Band gap
- RuSi0.5Ge0.5: 0.2 eV
- LaRhSi: 0 eV
- LaCo₉Si₄: 0 eV
- gadolinium disilicide: 0 eV
- Si0.046Ge0.945Sn0.009: 0.7 eV
- lanthanum monosilicide: 0 eV